| Compound | E_g (eV) |
|---|---|
| lead(IV) oxide | 1.7 |
| Ti0.77Ge0.23O2 | 3.03 |
| Ca2Os2O7 | 0.24 |
| Bi12SnO20 | 2.86 |
| praseodymium ruthenate (Pr2Ru2O7) | 0.25 |
| NaBi(WO4)2 | 3.47 |